Experimental results

formula, source, unit cell
YbCdCu4 (F-43m), experimental, a = 7.135 Å
CaB2O4 (Pbcn), experimental, "a = 11.6 Å, b = 4.28 Å, c = 6.19 Å, 10.98 Å³ per atom"
"Cu3VS4 (P-43m, nanostructure)", experimental, a = 5.396 Å
Yb4Cl6O (P63mc), experimental, "a = 9.146 Å, c = 6.894 Å, 22.70 Å³ per atom"